Pb3Nb4O13 has a 2.95 eV band gap. MgTi2(PO5)2 is a wide-gap material. Its band gap is around 3.37 eV. Eu4O4Se3 is a semiconductor whose band gap is 1.26 eV. How wide is the band gap in C4H10N2O4? It's 5.1 eV. Indium trihydroxide possesses a band gap of 5.15 eV. The accepted value for the band gap of ZnBi2O6 is 1.8 eV. Take the band gap of Bi2O2(BO2(OH)) to be approximately 2.85 eV. It takes 3.5 eV to lift an electron across the band gap of Sr2MnGe2O7. For LaZrO2N, the band gap is about 2.8 eV. What is the band gap of Sr2GaNbO6? It is 3.8 eV.